Another example is Hg(CNO)₂, with a band gap of 4.4 eV.

$E_g$(Hg₂Ta₂O₇) = 1.8 eV.